Rb2MnP2Se6 possesses a band gap of about 2.41 eV.

It takes around 0.31 eV to lift an electron across the band gap of MnSb2Se4.

Mn3B4 has no band gap: it is a metal.

With a band gap of 2.27 eV, MnPSe3 is a semiconductor.

Take the band gap of YMn2O5 to be approximately 1.21 eV.

What is the band gap of UMn2? It has none, as it is a metal.